SnPbO₃ is known to have a band gap of 2.8 eV. What is the band gap of PbCl₂? It is 4.88 eV.